Table 4. Band gap of some solids
Material	$E_g$ (eV)
BiSbYO4Cl	2.35
TaFeSb	0.53
MgTi(NiSb)2	0.22
SiSbTe3	0.6
Sn2SbS1.5Se0.5I3	1.55
In0.14Ga0.86Sb	0.55